Values from experiment

Experiments find that CeO2 (Fm-3m, powder) has a formation enthalpy of -1090 kJ/mol.
Experiment gives BaYCo2O5.018 (P4/mmm, 298.15 K) a formation enthalpy of -2044 kJ/mol.
Experiments find that Al4U (Imma, give or take 0.028, at 298 K, by solution calorimetry in liquid aluminium) has a formation enthalpy of -126 kJ/mol.
Experiment gives LiBH4 (Pnma, powder, 298.15 K) a formation enthalpy of -184.7 kJ/mol.